{"formula": "EuFe2P2 (I4/mmm, powder, for Eu)", "source": "experimental", "ordered moment [μB]": 6.6}
{"formula": "VCrO4 (Cmcm, powder, for Cr, 4.2 K)", "source": "experimental", "ordered moment [μB]": 2.1}